Table 4. Band-gap energy of some solids
Material	Eg (eV)
WB	0
NbB	0
BPS4	3.3
B2LuOs	0
B (β-rhombohedral)	1.56
B4Rh4Tm	0
BMo2	0
Re2B	0
Pb4(BO3)2SO4	3.65
B6Si	0.5